InMg3 is metallic, so its band gap is 0 eV. It takes about 9.5 eV to lift an electron across the band gap of barium magnesium fluoride. For MgTi(NiSb)2, the band gap is around 0.22 eV. The accepted value for the band gap of magnesium antimonide is around 0.82 eV. With a band gap of 2.03 eV, magnesium silicon diphosphide (MgSiP2) is a semiconductor. Mg3Sb1.2Bi0.8 has a band gap of 0.24 eV. Cs2MgGe3Se8 is characterized by a band gap of 2.04 eV. Magnesium nickel hydride (Mg2NiH4) is a semiconductor whose band gap is about 1.68 eV. The band gap of Cd3Mg is 0 eV, as it is metallic. Another example is magnesium monoxide (MgO), with a band gap of approximately 7.8 eV.